Table 9. Bandgap of some solids
Material	Eg (eV)
Nd₂SO₂	4.28
ThS	0
Ce₃I(SiS₄)₂	2.92
PbS0.5Se0.5	0.33
BaCu₃InS₄	2.02
MgAl₂S₄	4.14
KFeS₂	0.35
Bi₂S₃	1.3
BaSr₂Sc₂Cu₂S₂O₅	3.21
PbTe0.5Se0.35S0.15	0.33